Experimental results

composition & method & formation enthalpy [kJ/mol] \\
\hline
Cs2MoO4 (Pnma, powder, 298.15 K) & experiment & -1515 \\
Mg(AlH4)2 (P-3m1, at 298.15 K) & experiment & -70.6 \\
MgPt7 (Fm-3m, powder, 298 K) & experiment & -211.2 \\
ZrAl2 (P63/mmc, give or take 0.024, at 298 K, from a review of thermodynamic studies) & experiment & -147 \\